Cs3Cu2I5 (Eg = 3.8 eV) is a wide-gap material. Eg(CsNiI3) = 1.47 eV. Cs2Sn2Br3I3 is characterized by a forbidden gap of around 1.56 eV. For mercuric bromoiodide, Eg = 2.7 eV. Take the forbidden gap of AgI (wurtzite) to be about 3.0 eV. SnSe0.87S0.1I0.03 (Eg = 0.93 eV) is a semiconductor. For lanthanum diiodide, the forbidden gap is zero. Cs2SnI3Br3 exhibits a forbidden gap of 1.43 eV. SbI3(S8)3 is a semiconductor with a forbidden gap of 2.52 eV. Cs2SnI5.28Br0.72 exhibits a forbidden gap of 1.29 eV.